Values from experiment

## Te2Pd (P-3m1, in the basal plane): Temperature slope d(rho)/dT of the in-plane resistivity of PdTe2 in its linear high-temperature range (about 200-300 K) under 2 GPa of quasi-hydrostatic pressure; pressure lowers it from 0.14 uOhm cm/K at ambient pressure
Experimental results
value: 0.1 uOhm cm/K